The energy gap is 0 eV for LaCu2Si2, 0.93 eV for Cu0.2Ag0.8InTe2, 1.5 eV for CaCuO2, 2.2 eV for copper pyrovanadate (Cu2V2O7), 3.9 eV for cupric selenite and 0.94 eV for CuIn5Te8.